Laboratory data

Task: give the experimental result for CaPd2Ge2 (I4/mmm, from 0.45 to 4.0 K, from the heat capacity, on a single crystal).
Answer: Sommerfeld coefficient 8.78 mJ/(mol K²)